Ca2.5Sr0.5Ti2O7 has a 3.9 eV band gap.

The band gap of Ca3Ti2O7 is 3.94 eV.

For Ca2Al3Si4, the band gap is zero.

CaPtSi3 has no band gap: it is a metal.